Tl4PbSe3 is a narrow-gap material. Its band gap is 0.34 eV.

Titanium (Ti) is a metal, with no band gap.

Bismuth pyrotitanate (Bi2Ti2O7)'s band gap is about 3.0 eV.

For Ti2Te2P, the band gap is zero.